The band gap is 1.5 eV for NaHfCuS3, 0.22 eV for Hf3Fe(CuS4)2, 5.6 eV for Cs2HfCl6, 6.1 eV for SrHfO3, 0.1 eV for Hf0.3Ti0.7Se2, 0 eV for HfZr2, 1.35 eV for HfS0.4Se1.6, 1.94 eV for BaHf0.54Zr0.46S3, 1.35 eV for HfS0.51Se1.49 and 1.3 eV for NaHfCuSe3.